The gap of Eu₃In₂P₄ is 0.5 eV. How wide is the gap in EuV₂BiO₈? It's 2.64 eV.